Measured properties

| composition | magnetic order, measured |
|---|---|
| HoOs2Si2 (I4/mmm, incommensurate, k = (0.3, 0, 0) and (0.22, 0, 0), at 1.5 K, by neutron diffraction) | antiferromagnetic |
| EuAgSb (P63/mmc) | antiferromagnetic |
| GdCu (Pm-3m, in a C-type pattern, by neutron diffraction, at low temperature) | antiferromagnetic |
| MnN (I4/mmm, powder, theta-MnN, tetragonally distorted NaCl type) | antiferromagnetic |
| Er2InNi2 (Cmmm, of the Er moments, by neutron diffraction, for Er) | antiferromagnetic |
| FePSe3 (R-3, rhombohedral layered, 6 K) | antiferromagnetic |
| YbCu2Si2 (I4/mmm, down to 2.0 K, by dc magnetisation measurements, on a single crystal) | none |
| Cu2OSO4 (C2/m, powder, monoclinic dolerophanite, 1.5 K) | ferrimagnetic |
| KCrS2 (R-3m, with ferromagnetic layers stacked antiferromagnetically along c, at low temperature) | antiferromagnetic |
| Mn3TeO6 (R-3, powder, trigonal corundum-related, Mg3TeO6 type, 5 K) | antiferromagnetic |
| Cu2GeO4 (I41/amd, with spins up-up-down-down along each chain, at 2 K, by neutron diffraction, on a powder) | antiferromagnetic |
| CdCr2Se4 (Fd-3m, cubic spinel) | ferromagnetic |
| SeCuO3 (P21/c, monoclinic Cu(SeO3)-III) | antiferromagnetic |
| BiNp (Fm-3m, in a triple-k type-I pattern, by inelastic neutron scattering, on a single crystal, at low temperature) | antiferromagnetic |
| MnBi (P63/mmc, at 5 K, by magnetisation measurements, on a single crystal) | ferromagnetic |
| KCeS2 (R-3m, powder, delafossite, rhombohedral, 0.072 K) | antiferromagnetic |
| STeU (Pnma, at 5 K, by magnetisation measurements, on a single crystal) | ferromagnetic |
| C2RhU2 (I4/mmm, by specific heat and susceptibility, on a polycrystal, at low temperature) | antiferromagnetic |
| Mn3Ga (P63/mmc, in a non-collinear pattern) | antiferromagnetic |
| Yb2Si2O7 (C2/m, with a gapped singlet ground state, at 0.05 K, by neutron diffraction, on a single crystal) | none |
| CuBi2O4 (P4/ncc, with spins stacked ferromagnetically along [001], by neutron diffraction, at low temperature) | antiferromagnetic |
| MnSb2O6 (P321, trigonal chiral P321) | antiferromagnetic |
| NpS (Fm-3m) | antiferromagnetic |
| ErInPt (P-62m, at low temperature) | ferromagnetic |